What is the energy gap of Tm? It has none, as it is a metal.

What is the energy gap of TmSbPd? It is 0.09 eV.

For CdTm2S4, the energy gap is approximately 2.4 eV.

TmVO4's energy gap is around 3.7 eV.

The energy gap of CeTmS3 is approximately 1.3 eV.

Another example is Tm2S3, with an energy gap of approximately 2.43 eV.